Some typical values of the band gap are 2.2 eV for AgCdAsS3, 1.7 eV for AgRhO2, 1.4 eV for silver orthoperiodate, 2.39 eV for KAgPSe3, 0 eV for Ag5Zn8, 2.56 eV for Ag2CdSiS4, 2.2 eV for Al2Ag2Bi2S3Cl8, 3.0 eV for AgNb0.35Ta0.65O3, 1.85 eV for AgAlSnSe4 and 0 eV for Ag3Sb.